Laboratory data

compound	value (lab-measured) [1e-22 cm4/dyn2]
KF (Fm-3m): Decrease of the isothermal volume compressibility of rock-salt KF per unit of applied hydrostatic pressure, at 1 bar, where the compressibility is 3.31e-12 cm2/dyn (a magnitude: the crystal stiffens under pressure)	0.66